With an energy gap of 2.35 eV, BiFeWO6 is a semiconductor. TlBiP2S6 is known to have an energy gap of about 1.81 eV. Bi2Mo3O12 is a semiconductor. Its energy gap is about 2.88 eV. Cs3Sb0.26Bi1.74Cl9 has a 2.95 eV energy gap. The energy gap is 0.89 eV in Sr3.00N0.97O0.050Bi1.060, against 0.5 eV in Cs3Bi.